The band gap is 3.1 eV in SbNbO4, against 1.65 eV in Nb8Cu2O21. K3Li2Nb5O15 has a band gap of approximately 3.2 eV. The valence and conduction bands of LiNb0.3Ta0.7O3 are separated by 4.09 eV. With a band gap of 4.57 eV, Na2MoO4 is a wide-gap material. How wide is the band gap in Na8Mn2(Ge2Se6)2? It's approximately 1.95 eV.